Sc3FeC4
Band gap: 0 eV

FeGa5U
Band gap: 0 eV